Band gap
- Li4P2S6: 3.74 eV
- Cu3ScS3: 1.86 eV
- BaHgSnS4: 2.77 eV
- ZnLu2S4: 3.7 eV
- SnS1.7Se0.3: 1.87 eV
- Pb3Sb8S15: 1.6 eV
- Ga2S3: 2.84 eV
- NbS2Cl2: 1.89 eV
- C18H14N2O2S2: 2.46 eV
- Cu0.65Ga0.615Ge0.375S2: 2.36 eV